Reported measurements

compound & method & value [1/GPa] \\
\hline
LaB6 (Pm-3m): Pressure slope dλtr/dp of the transport electron-phonon coupling constant of LaB6, from Bloch-Grüneisen fits to resistivity against temperature measured at pressures up to 2.8 GPa (approximate; negative means the coupling weakens under compression) & experiment & -0.003 \\
MgTi2O5 (Cmcm): Linear compressibility -(1/d)(dd/dP) of the mean M2-O bond (Ti-rich octahedron) in a cation-disordered crystal under hydrostatic pressure up to 7.51 GPa; positive means the bond shortens & experiment & 0.00163 \\
NiSi (Pmmn, powder): Pressure slope of the orthorhombic spontaneous strain (a - b)/sqrt(2ab) of Pmmn NiSi (positive: the distortion grows with pressure, from 0.0553 at zero pressure), from lattice constants measured at 19 and 29.3 GPa and extrapolated to 0 K with a mean-field fit & experiment & 0.00174 \\
InN (P63mc, film, 295 K): Relative hydrostatic pressure coefficient d ln(m*)/dP of the electron effective mass below 6 GPa in degenerate wurtzite InN with 1.6e19 electrons per cm3 (positive: heavier under compression) & experiment & 0.031 \\
Ti3GeC2 (P63/mmc, powder, 295 K): Linear coefficient of the relative lattice constant a/a0 against quasi-hydrostatic pressure P, from the fit a/a0 = 1 - 0.0016 P + 9e-6 P^2 (P in GPa, 0 to 51 GPa, room temperature); negative means a shrinks & experiment & -0.0016 \\
Zr (P63/mmc, polycrystal): Initial slope d(c/c0)/dP of the relative c lattice constant of hcp Zr with hydrostatic pressure, the linear term of a quadratic fit (negative = c shrinks) & experiment & -0.00333 \\
YB6 (Pm-3m): Slope of the transport electron-phonon coupling constant with pressure up to 2.8 GPa, inferred from Bloch-Grüneisen fits to the measured resistivity (negative means the coupling weakens under compression) & experiment & -0.045 \\
Al2SiO5 (P-1): Linear compressibility of kyanite along the softest principal axis of the strain ellipsoid, zero-pressure intercept of a fit to 4.56 GPa (positive means shortening under hydrostatic pressure) & experiment & 0.00193 \\
MgB2 (P6/mmm, powder, 295 K): Linear compressibility along c, -(1/c) dc/dP (positive means c shrinks under hydrostatic pressure), from a fit to room-temperature data up to about 12 GPa & experiment & 0.003 \\
In2Se3 (P61, powder): Linear slope d(c/a)/dP of the hexagonal axial ratio of gamma-In2Se3 under hydrostatic pressure up to about 3 GPa at room temperature (c/a = 2.73 at zero pressure); negative means c compresses faster than a & experiment & -0.029 \\
CdCO3 (R-3c, powder, 295 K): Mean linear compressibility of the hexagonal a axis, -d(a/a0)/dP, between 4 and 10 GPa at room temperature (positive means a shrinks under pressure) & experiment & 0.001 \\
NaV2O5 (Pmmn): Approximate relative change of the interlayer lattice constant c per GPa of hydrostatic pressure, (Δc/c0)/P, in Pmmn with c = 4.806 Å at ambient pressure; negative means that c shrinks & experiment & -0.02 \\